Values from experiment

formula	magnetic order (measured)
CeNiIn (P-62m, down to 0.05 K)	none
SmAg2Ge2 (I4/mmm, by magnetic susceptibility, on a single crystal, at low temperature)	antiferromagnetic
DyFe4Al8 (I4/mmm, with cycloids of both Fe and Dy moments, at 20 K, by resonant soft x-ray diffraction, on a single crystal, for Dy)	antiferromagnetic
ZnCr2Se4 (Fd-3m, normal cubic spinel)	antiferromagnetic
NiTe2 (P-3m1, a Pauli paramagnet, down to a low temperature, by magnetic susceptibility, on a single crystal)	none
RbFeO2 (Pbca, with nearest Fe neighbours antiparallel, at 10 K, by neutron diffraction, on a powder)	antiferromagnetic
ErTi2Ga4 (I4/mmm, of the Er moments, by neutron diffraction, for Er)	ferromagnetic
USb2 (P4/nmm, with k = (0, 0, 1/2), by neutron diffraction, on a single crystal)	antiferromagnetic
Ba2MnS3 (Pnma, orthorhombic Pnma, 4 K)	antiferromagnetic
Ga3Pu (P63/mmc, by magnetic measurements, at low temperature)	antiferromagnetic
Gd3Ni2 (C2/m, of the Gd moments, at 5 K, by magnetisation, on a polycrystal, for Gd)	ferromagnetic
CoTe2 (Pnnm, down to 1.8 K, by resistivity and heat capacity, on a single crystal)	none
Sr2RuO4 (I4/mmm)	none
SrMn0.80Sb0.20O3 (I4/mcm, tetragonal perovskite, 5 K)	antiferromagnetic
YbGaGe (P63/mmc, diamagnetic, with divalent ytterbium, by magnetic susceptibility)	none
HoZn2 (Imma, in a sinusoidally modulated pattern, at 4.2 K, by neutron diffraction, on a powder)	antiferromagnetic
HfFe2 (P63/mmc)	ferromagnetic
Nd2NaOsO6 (P21/c, powder, monoclinic double perovskite, 4 K)	antiferromagnetic
Ca4IrO6 (R-3c, rhombohedral)	antiferromagnetic
YbAlB4 (Cmmm)	none
Ni2Mo3O8 (P63mc, hexagonal, polar honeycomb M2Mo3O8 type, 2 K)	antiferromagnetic
Ba2Co9O14 (R-3m, by neutron diffraction, on a powder, at low temperature)	antiferromagnetic
BaFe2P2 (I4/mmm)	none
BaFe2O4 (Cmc21, powder, gamma, stuffed tridymite, orthorhombic Cmc2_1, 300 K)	antiferromagnetic